Band gap
- Pb2Ru2O6.5: 0 eV
- RuS1.90: 1.25 eV